The bandgap is 2.35 eV for BiFeWO6, 1.89 eV for La4Se3O4, 4.48 eV for BaZn(TeO3)Cl2, 1.2 eV for samarium copper oxide, 2.6 eV for Pr2TeO2 and 1.8 eV for strontium niobium oxynitride.